Reported measurements

- Hf3N4 (I-43d, powder): unit cell (experimental) a = 6.7 Å
- GaCuCCl4O (P-1, 288 K): unit cell (experimental) 24.4 Å³ per atom
- BaCu4S3 (Cmcm): unit cell (experimental) a = 4.06 Å, b = 13.86 Å, c = 10.37 Å, 18.2 Å³ per atom
- Nb3B4 (Immm): unit cell (experimental) a = 3.14 Å, b = 3.31 Å, c = 14.82 Å, 11.0 Å³ per atom
- SnH6C3I3NO (P-1, 120 K): unit cell (experimental) 18.0 Å³ per atom
- Li2CO3 (C2/c): unit cell (experimental) 9.9 Å³ per atom
- EuNdCuSe3 (Pnma, orthorhombic Eu2CuS3 type, Pnma setting, 293 K): unit cell (experimental) a = 10.87 Å, b = 4.13 Å, c = 13.37 Å
- KNa2LiTi2Fe2Si8O24 (Cc, 15 K): unit cell (experimental) 11.5 Å³ per atom
- CaMgSn (Pnma): unit cell (experimental) a = 7.86 Å, b = 4.66 Å, c = 8.74 Å, 26.7 Å³ per atom
- CaZn(GeO3)2 (C2/c): unit cell (experimental) a = 10.17 Å, b = 9.01 Å, c = 5.44 Å
- KEuF4 (Fm-3m): unit cell (experimental) a = 5.83 Å
- Cd2B2O5 (P-1, 293 K): unit cell (experimental) 11.7 Å³ per atom
- BaAuMg (Pnma): unit cell (experimental) b = 4.68 Å
- TiO (C2/m, polycrystal): unit cell (experimental) a = 9.34 Å
- Dy2Al3Si2 (C2/m): unit cell (experimental) 18.8 Å³ per atom
- H5C2N2O (P-1, 295 K): unit cell (experimental) 8.8 Å³ per atom
- CaH8C6O7 (C2/m, 100 K): unit cell (experimental) 9.9 Å³ per atom
- Ni3Se4 (C2/m, powder): unit cell (experimental) b = 3.63 Å
- Li (Im-3m, 20 K): unit cell (experimental) a = 3.48 Å, 21.0 Å³ per atom
- PtBi2 (Pa-3, pyrite-type cubic (beta)): unit cell (experimental) a = 6.7 Å
- CuCo2S4 (Fd-3m, powder, 295 K): unit cell (experimental) a = 9.46 Å
- Sc2O3 (I213): unit cell (experimental) a = 9.79 Å, 11.7 Å³ per atom
- Fe2H22S3O23 (P-1): unit cell (experimental) 9.2 Å³ per atom
- TbMnSi (Pnma): unit cell (experimental) a = 6.99 Å, b = 4.09 Å, c = 7.97 Å, 19.0 Å³ per atom